Ba3Zn6(TeO6)(Si2O7)2 has a wider band gap (4.4 eV) than Lu0.5Dy0.5VO4 (3.64 eV).

V3O5 has a band gap of about 0.62 eV.

ZnBaOS has a 3.9 eV band gap.